Al23O27N5
Bandgap: 6.2 eV

Zn2NCl
Bandgap: 3.21 eV

TiN
Bandgap: 0 eV

LaTaON2
Bandgap: 2.0 eV